Forbidden gap
- LiBiO3: 1.63 eV
- NaBi(WO4)2: 3.47 eV
- Lu3Ga5O12: 5.53 eV
- Bi2Ga4O9: 2.75 eV
- La2Mo3O12: 3.6 eV
- SiO2: 9.0 eV
- PbFe12O19: 2.3 eV
- Ca2Nb2O7: 4.3 eV
- Lu0.5Pr0.5VO4: 3.21 eV
- SrSn0.8Al0.2O3: 4.0 eV